Another example is germanium disulfide, with a band gap of approximately 3.4 eV.

Another example is RbGaGeS₄, with a band gap of 3.26 eV.

GeNb₂ has no band gap: it is a metal.

Na₂MnGe₂Se₆ has a wider band gap (1.93 eV) than RbTaGeS₅ (1.92 eV).

It takes approximately 1.45 eV to lift an electron across the band gap of Sr0.25Pb1.75GeSe4.

For lanthanum digermanide, the band gap is zero.

Magnesium germanide (Mg₂Ge) has a band gap of around 0.54 eV.

Another example is Bi₁₂GeO₂₀, with a band gap of 3.25 eV.

For Cu2.10Zn1.02Ge0.77Si0.20Se4, Eg = 1.41 eV.